Another example is SrNdCuS3, with a band gap of 1.94 eV.

The valence and conduction bands of SrTa2O6 (orthorhombic) are separated by 4.4 eV.